Ba0.999Eu0.001ClI exhibits a bandgap of about 6.26 eV.

With a bandgap of around 1.88 eV, BaHf0.176Zr0.824S3 is a semiconductor.

For Ba₂BiInS₅, the bandgap is 1.55 eV.

For barium titanium selenide, the bandgap is 0.2 eV.